Band gap
- GeS0.46Se0.54: 1.36 eV
- Ag8SnSe6: 0.82 eV
- ZnSe0.91Te0.09: 2.42 eV
- TaSSe: 0 eV